As measured, Sb1.74Cr0.26Te3 (R-3m, film) is found to have a unit cell of c = 30.31 Å. As measured, Pd7Se2 (P21/c) is found to have a unit cell of 15.5 Å³ per atom. As measured, TiO2 (P42/mnm, powder, rutile, 300 K) is found to have a unit cell of a = 4.59 Å, c = 2.96 Å. As measured, Y0.6La0.4 (P63/mmc) is found to have a unit cell of a = 3.71 Å, c = 5.87 Å. Cr2GaC0.67N0.33 (P63/mmc) was studied experimentally, and its unit cell equals a = 2.89 Å, c = 12.62 Å. As measured, Cs3Bi2Br9 (P-3m1, powder, layered vacancy-ordered triple perovskite) is found to have a unit cell of a = 7.99 Å. SrCu2Sn2 (C2/m) was studied experimentally, and its unit cell equals a = 11.2 Å, b = 4.32 Å, c = 4.86 Å. Ta2CrB2 (P4/mbm, powder) was studied experimentally, and its unit cell equals a = 5.91 Å, c = 3.23 Å. As measured, Hf2SC (P63/mmc, powder) is found to have a unit cell of a = 3.37 Å, c = 12.02 Å. As measured, VSO5 (Pnma) is found to have a unit cell of a = 7.39 Å, b = 6.27 Å, c = 7.08 Å, 11.7 Å³ per atom. As measured, CoH14C6O8 (P21/c, 292 K) is found to have a unit cell of 8.6 Å³ per atom. CoPS (Pa-3) was studied experimentally, and its unit cell equals a = 5.42 Å. As measured, NdMnSi (P4/nmm, powder) is found to have a unit cell of c = 7.28 Å. As measured, Ce2CaMg2Ge3O12 (Ia-3d, cubic garnet, 301 K) is found to have a unit cell of a = 12.55 Å. As measured, Cu6PbSe2Cl5O8 (C2/m) is found to have a unit cell of 17.2 Å³ per atom. H16C4S4I5N8Cl (P21/c, 130 K) was studied experimentally, and its unit cell equals 16.1 Å³ per atom. Na4P2H4CO9 (P-4) was studied experimentally, and its unit cell equals a = 8.49 Å, c = 6.47 Å, 11.7 Å³ per atom. As measured, SmAgAs2 (Pnma, powder) is found to have a unit cell of c = 4.02 Å. MgH2SO5 (C2/c) was studied experimentally, and its unit cell equals 9.9 Å³ per atom. H8C5Se2 (P21/c, 173 K) was studied experimentally, and its unit cell equals 10.8 Å³ per atom. K2MnH8S2O12 (C2/c) was studied experimentally, and its unit cell equals 11.4 Å³ per atom. C2S3N2 (Pnma) was studied experimentally, and its unit cell equals a = 10.14 Å, b = 12.82 Å, c = 4.35 Å, 20.2 Å³ per atom. As measured, Sr3NiIrO6 (R-3c, powder) is found to have a unit cell of a = 9.62 Å, c = 11.2 Å. As measured, V3Sn (P63/mmc) is found to have a unit cell of a = 5.69 Å, c = 4.55 Å, 16.0 Å³ per atom. Fe2Mo3O8 (P63mc, powder, hexagonal polar, 1.7 K) was studied experimentally, and its unit cell equals a = 5.77 Å, c = 10.06 Å. C8H16CuN8Ni (P-1) was studied experimentally, and its unit cell equals 10.1 Å³ per atom. As measured, TbH4C6N9O2 (P21/c, 293 K) is found to have a unit cell of 13.6 Å³ per atom. As measured, H7CNO (Pbca, 180 K) is found to have a unit cell of a = 7.68 Å, b = 11.21 Å, c = 7.75 Å, 8.3 Å³ per atom. Ta3Fe0.9S6 (P6322, 293 K) was studied experimentally, and its unit cell equals a = 5.74 Å, c = 12.24 Å. Li2MgZrO4 (I41/amd) was studied experimentally, and its unit cell equals a = 4.19 Å, c = 9.17 Å. KHgP3O9 (P212121) was studied experimentally, and its unit cell equals a = 5.62 Å, b = 11.16 Å, c = 12.46 Å, 14.0 Å³ per atom. As measured, KYC8O8 (P4/mcc) is found to have a unit cell of a = 6.2 Å, c = 11.64 Å, 12.4 Å³ per atom.